Experiment gives HoVO4 (I41/amd, powder, zircon) a unit cell of a = 7.123 Å, c = 6.289 Å. Experiments find that AlI3Cl6 (C2/c) has a unit cell of 32.59 Å³ per atom. Experiments find that CuGa2Te3I (I-4) has a unit cell of a = 5.915 Å, c = 11.952 Å. Experiment gives Li2NiGe3O8 (P4332) a unit cell of a = 8.198 Å, 9.84 Å³ per atom. Experiment gives Mg2V2O7 (P-1, powder, triclinic) a unit cell of a = 4.93 Å, b = 5.42 Å, c = 10.679 Å. Experiment gives CaSi2 (I41/amd) a unit cell of a = 4.283 Å, c = 13.52 Å. Experiment gives PH4CO2 (P21/c, 293 K) a unit cell of 10.05 Å³ per atom. Experiments find that KHC3S2O4F6 (C2/c, 294 K) has a unit cell of 14.00 Å³ per atom. Experiment gives GaSe (P63/mmc) a unit cell of a = 3.76 Å, c = 15.94 Å. Experiments find that BaPrMn2O6 (P4/mmm, powder, 295 K) has a unit cell of a = 3.903 Å, c = 7.755 Å. Experiment gives Fe2.77Al0.12O4 (Fd-3m) a unit cell of a = 8.384 Å. Experiment gives TaAs (I41md) a unit cell of a = 3.436 Å, c = 11.644 Å. Experiment gives Mn0.72Fe1.28AlB2 (Cmmm) a unit cell of a = 2.932 Å, b = 11.028 Å, c = 2.895 Å. Experiment gives ScP2H5O9 (P21/c, 173 K) a unit cell of 10.12 Å³ per atom. Experiments find that SrFe2S2O (Pmmn, powder, 10 K) has a unit cell of a = 3.869 Å. Experiments find that Ta3As (C2/c) has a unit cell of 17.00 Å³ per atom. Experiment gives Co3N22H8 (P21/c, 293 K) a unit cell of 11.05 Å³ per atom. Experiment gives C9H10O4 (P1, 293 K) a unit cell of 9.19 Å³ per atom. Experiment gives ZrNi2Sn (Fm-3m) a unit cell of a = 6.276 Å, 15.45 Å³ per atom. Experiments find that Zn4B6SO12 (I-43m, 20 K) has a unit cell of a = 7.635 Å, 9.67 Å³ per atom. Experiment gives Sb8(Pb3S7)3 (C2/c) a unit cell of a = 13.627 Å, b = 11.974 Å, c = 24.589 Å. Experiment gives Ta1.6Zr0.4C0.96 (P-3m1) a unit cell of a = 3.118 Å. Experiments find that ErVB4 (Pbam, polycrystal) has a unit cell of a = 5.971 Å, b = 11.56 Å, c = 3.44 Å. Experiments find that CsTaTeO6 (Fd-3m, powder, cubic defect pyrochlore) has a unit cell of a = 10.299 Å. Experiments find that HoInAu2 (Fm-3m) has a unit cell of a = 6.87 Å, 20.27 Å³ per atom. Experiments find that LiFePO4 (Pnma, 293 K) has a unit cell of a = 10.336 Å, b = 6.006 Å, c = 4.693 Å, 10.41 Å³ per atom. Experiment gives Sr3Ti2O7 (I4/mmm, powder, 295 K) a unit cell of a = 3.899 Å, c = 20.315 Å. Experiment gives CaSeO4 (P21/c, powder) a unit cell of b = 7.05 Å. Experiment gives ZrSbIr (F-43m, polycrystal, 295 K) a unit cell of a = 6.292 Å. Experiments find that RbAuO2 (Cmcm) has a unit cell of a = 4.56 Å, b = 12.3 Å, c = 5.96 Å, 20.89 Å³ per atom. Experiments find that Zn3.91Mn0.08Ca0.01Be3Si3SO12 (P-43n) has a unit cell of a = 8.109 Å. Experiments find that Bi3As2O10 (P-1) has a unit cell of 14.34 Å³ per atom.